It takes approximately 0.65 eV to lift an electron across the energy gap of vanadium dioxide.

Zirconium pyrovanadate (ZrV2O7) possesses an energy gap of around 2.05 eV.

V2PbO6 possesses an energy gap of 2.6 eV.

It takes 3.72 eV to lift an electron across the energy gap of dysprosium orthovanadate (DyVO4).

The conduction band of ScV0.6P0.4O4 lies 3.2 eV above its valence band.

Trivanadium silicide (V3Si) is a metal (Eg = 0 eV).

Potassium vanadium trioxide (KVO3) (Eg = 3.1 eV) is a wide-gap material.

For BiZn2VO6, the energy gap is around 2.4 eV.

Vanadium(III) iodide is a semiconductor. Its energy gap is 0.7 eV.

GaV is a metal, with no energy gap.